[measured] GaP (F-43m, 300 K): electron mobility = 250 cm²/(V s)
[measured] In0.83Ga0.17As (F-43m, 1e+16 carriers per cm³, Hall, 300 K): electron mobility = 13300 cm²/(V s)
[measured] KAg3Se2 (C2/m, Hall, 300 K): electron mobility = 400 cm²/(V s)
[measured] LiZnP (F-43m, 1e+16 carriers per cm³, Hall, 295 K): electron mobility = 25 cm²/(V s)
[measured] Bi2Te3 (R-3m, 7.2e+19 carriers per cm³, in the basal plane, Hall, 295 K): electron mobility = 150 cm²/(V s)
[measured] Zn2SnO4 (Fd-3m, Hall, 295 K): electron mobility = 88.5 cm²/(V s)
[measured] AlSb (F-43m, Hall, 295 K): electron mobility = 300 cm²/(V s)
[measured] HgTe (F-43m, 295 K): electron mobility = 22000 cm²/(V s)
[measured] Te (P3221, Hall, 295 K): electron mobility = 1890 cm²/(V s)
[measured] IrSb3Pt0.004 (Im-3, 1.3e+18 carriers per cm³, Hall, 295 K): electron mobility = 72 cm²/(V s)
[measured] MoS2 (P63/mmc, in the basal plane, Hall, 295 K): electron mobility = 260 cm²/(V s)
[measured] C10H8 (P21/c, along c, 300 K): electron mobility = 0.58 cm²/(V s)
[measured] HgTe0.5Se0.5 (F-43m, Hall, 293 K): electron mobility = 12000 cm²/(V s)
[measured] CdSnAs2 (I-42d, 295 K): electron mobility = 12000 cm²/(V s)
[measured] Hg0.801Cd0.199Te (F-43m, 4.9e+16 carriers per cm³, Hall, 296 K): electron mobility = 12100 cm²/(V s)
[measured] Cu0.6Ag0.4In5S8 (Fd-3m, 1e+18 carriers per cm³, Hall, 300 K): electron mobility = 5 cm²/(V s)